Cu0.88Ag0.1InTe2 is known to have a bandgap of approximately 0.96 eV. With a bandgap of 2.43 eV, K2Ag2Sn2S6 is a semiconductor.